Sn3.07Se4.93S1.00 (P-3m1) by measurement -> unit cell c = 6.08 Å
PH8C2NO3 (P212121, 150 K) by measurement -> unit cell a = 4.826 Å, b = 10.393 Å, c = 10.467 Å, 8.75 Å³ per atom
NaSbO3 (R-3) by measurement -> unit cell a = 5.301 Å, c = 15.932 Å
Zr3N4 (I-43d) by measurement -> unit cell a = 6.74 Å, 10.94 Å³ per atom
Er2FeC4 (Ibam, polycrystal) by measurement -> unit cell c = 5.006 Å
Pr12InPt7 (I4/mcm) by measurement -> unit cell a = 11.976 Å, c = 14.478 Å, 25.96 Å³ per atom
CuAl0.5Cr0.5O2 (R-3m, 295 K) by measurement -> unit cell a = 2.919 Å, c = 17.01 Å
CrCl2 (Pnnm) by measurement -> unit cell a = 6.621 Å, b = 5.957 Å, c = 3.48 Å